{"formula": "Ni (Fm-3m, polycrystal, 295 K): Drop in the room-temperature saturation magnetization of nanocrystalline Ni on adding 6.8 wt% (2.3 at.%) W, from 55.4 emu/g without W (positive means a decrease)", "source": "experimental", "value [emu/g]": 15.1}
{"formula": "MgO (Fm-3m, nanostructure, 300 K): Room-temperature saturation magnetization of as-prepared MgO nanoparticles with 2% of the Mg replaced by Al, up from 0.009 emu/g undoped; a weak ferromagnetism that the authors attribute mainly to oxygen vacancies", "source": "experimental", "value [emu/g]": 0.023}
{"formula": "ZrO2 (P42/nmc, film): Room-temperature saturation magnetization of an undoped, oxygen-deficient tetragonal ZrO2 film, attributed to O vacancies (amount not given); it almost vanishes when air annealing fills the vacancies", "source": "experimental", "value [emu/g]": 0.19}
{"formula": "FeBr2 (P-3m1, 4.2 K): Magnetisation reached, from almost zero, when a field of 3.15 T at 4.2 K switches the antiferromagnetic stack of ferromagnetic Fe layers to all spins parallel (metamagnetic transition)", "source": "experimental", "value [emu/g]": 110}